For Zn0.05Cd0.95S, E_g = 2.48 eV. For K₂TiCu₂S₄, the bandgap is approximately 2.04 eV. Take the bandgap of Tl₂S to be 1.2 eV. Another example is RuS1.90, with a bandgap of 1.25 eV.